Fe₃Si
Bandgap: 0 eV

SiP₂
Bandgap: 2.0 eV

LaPt₃Si
Bandgap: 0 eV

CePd₂Si₂
Bandgap: 0 eV

CeSi₂
Bandgap: 0 eV

PrPt₃Si
Bandgap: 0 eV

SiC (α)
Bandgap: 3.0 eV

SiHO0.14
Bandgap: 2.47 eV

Ag₂In₂SiSe₆
Bandgap: 1.68 eV

CaSiN₂ (orthorhombic)
Bandgap: 4.16 eV